For CeTiGe, the band gap is zero. Ti₄Co₂O has a band gap of 0 eV. It is a metal. BaLa₄Ti₄O₁₅ possesses a band gap of approximately 3.85 eV. For Ti₃Au, the band gap is zero. SrTiN₂'s band gap is about 1.63 eV. Ti₅Ge₃ has a band gap of 0 eV. It is a metal. Cs₂TiBr₆ exhibits a band gap of 1.8 eV. For Ti₇₅Nb₂₅, the band gap is zero. Ti₅Si₃ is a metallic conductor, and has no band gap. Sr0.95La0.05TiO3 has a band gap of about 3.02 eV.